Some typical values of the band gap are 0 eV for LaRhSi3, 0 eV for LuRh4B4, 1.2 eV for RhAsS, 0 eV for Rh2Ga9, 0 eV for RhSn2 and 0 eV for Rh3Y7.